Measured properties

compound, source, value [mK]
"Nd2Zr2O7 (Fd-3m, powder): Néel temperature of the all-in-all-out antiferromagnetic order in Nd2Zr2O7 powder with no La (x = 0, reference for the La series)", lab-measured, 370